For CsZnErTe₃, the band gap is around 2.12 eV.

La₂TiZnO₆ has a 3.9 eV band gap.

With a band gap of about 2.38 eV, ytterbium(III) sulfide is a semiconductor.

The band gap of YbNi₂ is 0 eV, as it is metallic.